Reported measurements

- Cr2HgS4 (Fd-3m, 295 K): Linear pressure coefficient of the second-highest infrared-active T1u phonon of cubic HgCr2S4 under quasi-hydrostatic compression (low-pressure regime, room temperature); positive means the mode hardens on compression: value (experimental) 3.8 cm-1/GPa
- NaFe2As2 (I4/mmm, tetragonal ThCr2Si2-type, 300 K): A1g (As z), T phase: value (experimental) 8.6 cm-1/GPa
- Fe(IO3)3 (P63, powder): Pressure coefficient near zero pressure of the strongest Raman mode (symmetric I-O stretch, 792 cm-1 at 0.5 GPa) under quasi-hydrostatic compression, not uniaxial stress; negative means the mode softens as pressure rises: value (experimental) -3.51 cm-1/GPa
- HgCr2S4 (Fd-3m, 295 K): pressure coefficient of the highest infrared-active TO phonon: value (experimental) 5.25 cm-1/GPa